formula & method & value [1] \\
\hline
BRu (P-6m2): Pressure derivative of the bulk modulus, B' = dB/dP (positive: stiffens on compression): upper end of the range 4-5.2 quoted from one experimental study (with B0 between 261 and 275 GPa) & experiment & 5.2 \\
Fe3C (Pnma, powder, orthorhombic cementite, 300 K): K0' of magnetic state, refit of earlier compression data & experiment & 4.8 \\
KCl (Fm-3m): Elasto-optic constant p11 at 589 nm: change of 1/n^2 for light polarised along a cube axis per unit strain along that axis (tensile strain positive; a positive value means stretching lowers the refractive index) & experiment & 0.246 \\
SiO2 (P3121): Mode Grueneisen parameter, -dln(frequency)/dln(volume), of the 464 cm-1 A1 Raman mode of alpha-quartz under hydrostatic compression (constant over 0-2 GPa) at room temperature; positive means the mode stiffens on compression & experiment & 0.76 \\
KCl (Fm-3m): Elasto-optic constant p44 at 633 nm: change of the off-diagonal element of the inverse optical dielectric tensor per unit engineering shear strain in the cube axes (tensile strain positive) & experiment & -0.026 \\
W (Im-3m): Volume size factor of substitutional Cr in bcc W at room temperature: the fractional change in mean atomic volume per unit Cr atomic fraction in the dilute limit, (1/V)(dV/dx) = (3/a)(da/dx). Negative means the lattice contracts, here by about 0.22% in volume per at.% Cr & experiment & -0.2173 \\
Si (Fd-3m, 295 K): Bridgman parameter g = -dln(thermal conductivity)/dln(volume) under pressure (positive where compression raises the conductivity), up to 1 GPa of hydrostatic pressure at room temperature & experiment & 0.4 \\
Ti (P6/mmm, powder): Axial ratio c/a of omega-Ti compressed to 16 GPa at room temperature. It rises from 0.609 at ambient pressure, because the a axis is more compressible than the c axis (pressure in a diamond-anvil cell, not biaxial strain) & experiment & 0.613 \\
InN (P63mc): Axial ratio c/a of the wurtzite phase compressed to about 15 GPa, down from 1.613 at ambient pressure & experiment & 1.597 \\
Cd0.89Be0.11Te (F-43m, zincblende): B0' at zero pressure from Birch-Murnaghan fit & experiment & 4 \\
FeB4 (Pnnm, orthorhombic Pnnm, 300 K): K' from third-order Birch-Murnaghan fit & experiment & 3.5 \\
Te2Mo (P21/m): Pressure derivative of the bulk modulus, B' = dB/dP, of monoclinic 1T'-MoTe2, from a fourth-order Birch-Murnaghan fit of cell volume against pressure up to 8.4 GPa (positive = stiffens under compression; uncertainty 1, with B0 = 24 GPa) & experiment & 15 \\
Mo (Im-3m, powder, 300 K): Pressure derivative of the bulk modulus K0' = dK/dP at zero pressure, from a third-order Birch-Murnaghan fit to the volume of bcc Mo compressed to 80 GPa at 300 K (fitted with K0 = 273 GPa; positive means stiffening under pressure) & experiment & 3.6 \\
RbTaO3 (Amm2, powder, 270 K): Peak relative permittivity at the transition between tetragonal P4mm and cubic Pm-3m, 270 K, 1 MHz & experiment & 1700 \\
MnTe2 (Pa-3, powder): Logarithmic slope d ln(T_N)/d ln(V) of the antiferromagnetic Néel temperature of MnTe2 against cell volume under hydrostatic compression (not biaxial strain) up to about 9 GPa; negative means that the Néel temperature rises as the volume shrinks & experiment & -6 \\
BaSO4 (Pnma, powder, barite-type orthorhombic, 300 K): B0', third-order Birch-Murnaghan, He medium & experiment & 4.82 \\